Nb6Ti (Im-3m, calorimetric) | lab-measured | Debye temperature 277.8 K
CaPd2As2 (I4/mmm, ThCr2Si2-type, collapsed tetragonal, calorimetric) | lab-measured | Debye temperature 276 K
Ba(AsIr)2 (I4/mmm, polycrystal, calorimetric) | lab-measured | Debye temperature 202 K
Fe0.658Ni0.342 (Fm-3m, elastic) | lab-measured | Debye temperature 351 K
Zr (P6/mmm, polycrystal, elastic) | lab-measured | Debye temperature 306.1 K
UIr3B2 (P6/mmm, calorimetric) | lab-measured | Debye temperature 282 K
CaAl2SiO6 (C2/c, calorimetric) | lab-measured | Debye temperature 820 K
CuI (F-43m, elastic) | lab-measured | Debye temperature 165 K
Pb0.8Sn0.2Se0.8Te0.2 (Fm-3m, elastic) | lab-measured | Debye temperature 189.3 K
CrSi2 (P6422, elastic) | lab-measured | Debye temperature 793 K
Zr (P63/mmc, polycrystal, elastic) | lab-measured | Debye temperature 275.9 K
Nb0.3Ta0.7 (Im-3m, calorimetric) | lab-measured | Debye temperature 260 K
NaBi (P4/mmm, tetragonal, calorimetric) | lab-measured | Debye temperature 140 K
LaPt3Si (P4mm, tetragonal CePt3B-type, calorimetric) | lab-measured | Debye temperature 255 K
ThAsSe (P4/nmm, calorimetric) | lab-measured | Debye temperature 254 K
RbCl (Fm-3m, elastic) | lab-measured | Debye temperature 168.9 K
NiS (P63/mmc, calorimetric) | lab-measured | Debye temperature 373 K
Y3Al5O12 (Ia-3d, elastic) | lab-measured | Debye temperature 741 K
CaF2 (Fm-3m, elastic, 273 K) | lab-measured | Debye temperature 515 K
Sr2Ti2Sb2OF2 (I4/mmm, calorimetric) | lab-measured | Debye temperature 249 K
Bi2Rh3.5S2 (C2/m, monoclinic, calorimetric) | lab-measured | Debye temperature 196 K
PbGa6Te10 (P3121, polycrystal, elastic) | lab-measured | Debye temperature 167.2 K
Al (Fm-3m) | lab-measured | Debye temperature 433 K
BaRu2As2 (I4/mmm, ceramic, ThCr2Si2-type tetragonal, calorimetric) | lab-measured | Debye temperature 271 K